| Material | E_g (eV) |
|---|---|
| HgI2 (tetragonal) | 2.13 |
| Pb0.9Cd0.1I2 | 2.4 |
| Cs3Bi2I6Cl3 | 2.07 |
| K2PtI6 | 1.36 |